The band gap is 0 eV for Y3Ir and 2.12 eV for CuY3GeS7.